Laboratory data

composition	unit cell (experimental)
K2TeBr4.8I1.2 (P21/c)	a = 7.62 Å, b = 7.72 Å, c = 13.22 Å
Sn2P2O7 (P-1, 293 K)	15.19 Å³ per atom
KBe2BO3F2 (R-3c, powder, R-3c layered structure, 300 K)	a = 4.429 Å, c = 37.11 Å
CeGaGe (I41md, powder, LaPtSi-type tetragonal, 300 K)	a = 4.291 Å, c = 14.576 Å